Take the gap of Li4CdGe2S7 to be 3.6 eV.

It takes 3.43 eV to lift an electron across the gap of LiMgVO4.

It takes 3.57 eV to lift an electron across the gap of LiGaSe2.

Li0.02Mg0.99Zr0.99N2 is a semiconductor. Its gap is about 2.0 eV.

For Li2SrGeS4, the gap is around 3.75 eV.

LiInSe2 is known to have a gap of around 2.86 eV.